Another example is SiSbTe3, with a band gap of 0.6 eV. Consider CrSb2, which has a band gap of 0.16 eV. BaMn2Sb2 is a narrow-gap material whose band gap is 0.41 eV. The valence and conduction bands of Cs3Bi1.6Sb0.4Br9 are separated by around 2.52 eV. $E_g$(Sm2Mn3Sb4S12) = 1.5 eV. For Pb3Sb8S15, the band gap is around 1.6 eV. It takes about 3.3 eV to lift an electron across the band gap of Sb5O7I. With a band gap of around 2.48 eV, PbSbO2I is a semiconductor. Na3Sb has a 1.1 eV band gap. How wide is the band gap in Ba2AlSbS5? It's approximately 2.57 eV.